Li2SrSnS4 is known to have a band gap of 3.1 eV.

For Sr2ZnGe2OS6, the band gap is around 3.3 eV.

For strontium metaplumbate (SrPbO3), E_g = 1.76 eV.

Sr4Ta2O9 (E_g = 4.81 eV) is a wide-gap material.